composition & method & resistivity [μΩ cm] \\
\hline
CoGe (P213, 300 K) & experiment & 120 \\